Table 2. Band-gap energy of some solids
Material	Eg (eV)
Ag2CdSiS4	2.56
Cs2InAgBr6	2.36
Ag2Ta4O11	3.9
Cs2AgTlBr6	0.95